The energy gap is 2.24 eV for Sr2SnSe3F2, 2.63 eV for AgGaSiSe4, 0.31 eV for Dy4Ti(SeO)4, 5.27 eV for Ge(SeO3)2, 2.05 eV for GaSe and 2.58 eV for Rb2CdP2Se6.